Copper tantalum nitride is known to have an energy gap of about 1.5 eV.

For NiTa₂, the energy gap is zero.